Bandgap
- K2V3O8: 0.5 eV
- Na3VS4: 2.1 eV
- VN: 0 eV
- Sr2V2Se3O13: 2.96 eV
- V3Pb: 0 eV
- CeV2BiO8: 1.69 eV
- V3Pd: 0 eV
- V3Sb2: 0 eV
- RhV3: 0 eV
- YbVO4: 3.79 eV